Band-gap energy
- Zr3Bi: 0 eV
- Bi2TeO5: 3.21 eV